Table 4. Gap of some solids
Material	E_g (eV)
NaSnAs	0.65
Ba₂SnS₅	2.38
SrHgSnS₄	2.72
LuPd₂Sn	0